The band gap is 5.9 eV for sodium iodide (NaI), 1.2 eV for chromium triiodide, 1.3 eV for iodine, 6.2 eV for potassium iodide (KI), 0.97 eV for SnSe0.67S0.3I0.03 and 0.9 eV for In4S5.